Some typical values of the band gap are 3.88 eV for Na₃Sn₂ClF₆, 2.17 eV for NaSnAsS₄, 3.12 eV for Na₂SrSnS₄, 2.43 eV for Na₈Pb₂(Ge₂S₆)₂, 6.16 eV for Cs2NaY0.997Ce0.003Br6, 3.29 eV for Na₂Ga₂GeS₆, 5.06 eV for Na₃C₃N₃O₃, 0 eV for Hg₂Na, 3.24 eV for NaBiMoWO₈ and 2.64 eV for Cs₂NaVCl₆.